Table 2. Gap of some solids
Material	Eg (eV)
NpN	0
Zn₂NCl	3.21
C₈H₂₂N₂O₂₀	4.01
Mg₂PN₃	5.0
Ni₃ZnN	0
Bi₂O₂NCN	1.8